TiOCl has a band gap of about 1.8 eV.

How wide is the band gap in K₂Ti₆O₁₃? It's approximately 3.5 eV.

Nb0.1Ti0.9 is metallic, so its band gap is 0 eV.

The band gap in Y0.667Cu3Ti4O12 amounts to approximately 1.8 eV.

TiS₃ is a semiconductor whose band gap is 1.07 eV.

It takes around 3.08 eV to lift an electron across the band gap of Ti0.99Cu0.01O2.